Na₈Pb₂(Ge₂S₆)₂
Band gap: 2.43 eV

Y₃Ru₄Ge₁₃
Band gap: 0 eV

Sr₂MnGe₂O₇
Band gap: 3.5 eV

ZnGeAs₂
Band gap: 1.15 eV